What is the bandgap of PbSbO2Br? It is approximately 2.67 eV. The accepted value for the bandgap of HgIBr is 2.7 eV. What is the bandgap of MgBr2? It is about 8.2 eV. Cs2TeBr4I2 is a semiconductor with a bandgap of 1.73 eV. What is the bandgap of AgBr0.75I0.25? It is around 2.45 eV. Cs3Sb2Br9 is a semiconductor. Its bandgap is about 2.36 eV. Cs2AgSbBr6's bandgap is 1.64 eV. CsSn0.66Ge0.34Br3 has a 1.9 eV bandgap. Cs2AgTlBr6 exhibits a bandgap of about 0.95 eV. Cs3(Sb0.43Bi0.57)2Br9 has a bandgap of 2.11 eV.